CuLa3GeS7 is a semiconductor with a bandgap of approximately 2.57 eV. C14H8S2 is a wide-gap material whose bandgap is 3.25 eV. What is the bandgap of Cu3TaS4? It is 2.75 eV. For SrS, E_g = 4.1 eV.